The band gap of Hg3TaF6 is 0 eV, as it is metallic.

The band gap in calcium fluoride amounts to approximately 12.0 eV.

Going from SmSF to Sr2ScO3F, the band gap rises from 2.53 eV to 5.38 eV.